{"formula": "Na (Im-3m, 273 K): Electrical resistivity of bcc sodium at 273 K under a hydrostatic pressure of 0.098 GPa; pressure lowers it from about 4.3e-8 Ohm m at zero pressure", "source": "experimental", "value [1e-8 Ohm m]": 4.066}
{"formula": "Na (Im-3m, 30 K): Ideal (phonon) resistivity of hcp Na at 30 K, lower than the 0.0736e-8 Ohm m of bcc Na at the same temperature; pure-phase values extracted from resistance measured on partly transformed bcc/hcp samples", "source": "experimental", "value [1e-8 Ohm m]": 0.0583}